Reported measurements

GeBi2Te4 (R-3m, 2.9e+20 carriers per cm³, Hall, 300 K) by measurement -> electron mobility 10 cm²/(V s)
InAs0.81P0.19 (F-43m, Hall, 295 K) by measurement -> electron mobility 9500 cm²/(V s)